Reported measurements

- ZnTe (F-43m): Slope dE/dx of the low-temperature excitonic band gap of zinc-blende Zn1-xMnxTe with the fraction x of Zn replaced by Mn, linear over 0 < x < 0.6 with intercept 2.376 eV (positive: Mn widens the gap): value (experimental) 0.82 eV per unit Mn fraction x